DyCoH8C6N6O4 (Cmcm, 300 K) was studied experimentally, and its unit cell equals a = 7.315 Å, b = 12.682 Å, c = 13.546 Å, 12.08 Å³ per atom. As measured, MoS2 (P63/mmc, 2H hexagonal) is found to have a unit cell of a = 3.169 Å, c = 12.324 Å. As measured, CuInSe1.5S0.5 (I-42d) is found to have a unit cell of a = 5.716 Å. Na2BaCo(VO4)2 (P-3m1, 298 K) was studied experimentally, and its unit cell equals a = 5.544 Å, c = 7.067 Å.